Take the band gap of lead monotelluride (PbTe) to be around 0.31 eV.

What is the band gap of Pb3.0SBr1.2I2.8? It is approximately 2.26 eV.

Lead(II) chloride exhibits a band gap of approximately 4.88 eV.

CsPbBr0.6Cl2.4 is a semiconductor whose band gap is 2.79 eV.

The accepted value for the band gap of trilead tetraoxide is about 2.14 eV.

The band gap of Pb0.93Sn0.07Te is approximately 0.16 eV.